The accepted value for the band gap of Cs2WO1.3Cl4.7 is 1.35 eV.

CeSbSe2O and Zn0.5Mg0.5Ga2O4 have band gaps of 0.6 and 4.75 eV, respectively.

Sr2CaWO6's band gap is around 3.6 eV.